Reported measurements

composition & method & melting point [K] \\
\hline
BaS (Fm-3m) & experiment & 2500 \\
CeMg3 (Fm-3m) & experiment & 1073 \\